Na2CuSbS3
Band gap: 1.8 eV

Sr2F2Bi0.667S2
Band gap: 1.85 eV

zirconium trisulphide
Band gap: 2.1 eV

CdLa2S4
Band gap: 2.6 eV

CeTmS3
Band gap: 1.3 eV

Ga4SnS7
Band gap: 3.1 eV

zirconium monosulfide (ZrS)
Band gap: 0 eV

Ti5S
Band gap: 0 eV

Cs4GeP4S12
Band gap: 3.1 eV

CuY3GeS7
Band gap: 2.12 eV